For V3Ni, the band gap is zero.

Ce2Ni3Si5 is a metallic conductor, and has no band gap.

Ni(HO)2 has a 3.5 eV band gap.

CeAl3Ni2 is metallic, so its band gap is 0 eV.